The bandgap in calcium pyroniobate (Ca2Nb2O7) amounts to about 4.3 eV. The valence and conduction bands of Ca2CdAs2 are separated by 1.0 eV. For calcium disilicide (CaSi2), the bandgap is zero. CsCa2Nb3O10's bandgap is 3.65 eV.